Table 2. Band gap of some solids
Material	E_g (eV)
copper monobromide	2.99
Zn2NBr	3.28
magnesium dibromide (MgBr2)	8.2
chromium tribromide	1.48
RbPb2Br5	3.51
Cs2SnI5.28Br0.72	1.29